Table 7. Bandgap of some solids
Material	$E_g$ (eV)
Ni(CN)2	2.0
NiBr2	3.5
Ni3Si	0
BiNi	0
LuNiAl	0
Ni3TeO6	2.6